Ti0.99Cu0.01O2 is characterized by a band gap of approximately 3.08 eV. With a band gap of around 2.56 eV, Cu₂SiS₃ is a semiconductor. CuAlGeSe₄ has a wider band gap (2.25 eV) than CuPbAsS₃ (1.33 eV).